Q: What melting point has been measured for InP (F-43m)?
A: 1333 K.

Q: What melting point has been measured for SrGe4O9 (P321)?
A: 1571 K.

Task: give the experimental result for K3EuCl6 (Fm-3m).
Answer: melting point 1026 K

Q: What melting point has been measured for K3Bi (Fm-3m)?
A: 988 K.

Task: give the experimental result for GaS (P63/mmc).
Answer: melting point 1235 K

Task: give the experimental result for HoBr3 (R-3).
Answer: melting point 1192 K

Task: give the experimental result for SrTiO3 (Pm-3m).
Answer: melting point 2333 K

Task: give the experimental result for LiFePO4 (Pnma).
Answer: melting point 1249 K

Q: What melting point has been measured for YSe (Fm-3m, polycrystal)?
A: 2390 K.

Q: What melting point has been measured for ThO2 (Fm-3m)?
A: 3623 K.

Q: What melting point has been measured for Cs2S2 (Immm)?
A: 733 K.

Q: What melting point has been measured for CaMoO4 (I41/a)?
A: 1750 K.

Q: What melting point has been measured for Ti (Im-3m)?
A: 1943 K.

Task: give the experimental result for CoSi (P213).
Answer: melting point 1728 K

Q: What melting point has been measured for FePO4 (P6422)?
A: 1481 K.

Q: What melting point has been measured for AgBr (Fm-3m)?
A: 701 K.

Q: What melting point has been measured for Gd (Im-3m)?
A: 1586 K.

Q: What melting point has been measured for CaMgSi2O6 (C2/c)?
A: 1664 K.

Q: What melting point has been measured for GdF3 (P63/mmc, powder)?
A: 1525 K.

Task: give the experimental result for CuZr (Pm-3m).
Answer: melting point 1208 K

Q: What melting point has been measured for Th2Zn (I4/mcm)?
A: 1328 K.

Q: What melting point has been measured for LiYF4 (I41/a, by differential thermal analysis)?
A: 1103 K.

Q: What melting point has been measured for P2O5 (Fdd2)?
A: 835 K.

Task: give the experimental result for NaI (Fm-3m).
Answer: melting point 933.1 K

Q: What melting point has been measured for LiOH (P4/nmm, powder)?
A: 744 K.

Task: give the experimental result for Ne (Fm-3m).
Answer: melting point 24.55 K

Q: What melting point has been measured for C19H24N2O4 (P21/c)?
A: 418 K.

Task: give the experimental result for VSi2 (P6422).
Answer: melting point 1950 K

Q: What melting point has been measured for ZrNi2Sn (Fm-3m)?
A: 1742 K.

Q: What melting point has been measured for C11H9NOS2 (P21/c)?
A: 504 K.

Task: give the experimental result for TeO2 (P43212).
Answer: melting point 1006 K

Task: give the experimental result for GeS2 (P21/c).
Answer: melting point 1113 K